formula & method & formation enthalpy [kJ/mol] \\
\hline
UH8O8 (C2/c, at 25 °C, by oxide melt solution calorimetry) & experiment & -2344 \\
RhGe (Pnma) & experiment & -113.8 \\
IrSi (Pnma, powder) & experiment & -127.6 \\
Cs2Te (Pnma, at 298.15 K, by solution calorimetry) & experiment & -363 \\
ScF3 (Pm-3m, 298 K) & experiment & -1630 \\
LiH (Fm-3m, 300 K) & experiment & -91 \\
TaB2 (P6/mmm, 298 K) & experiment & -194.7 \\
AlPt3 (P4/mbm) & experiment & -280 \\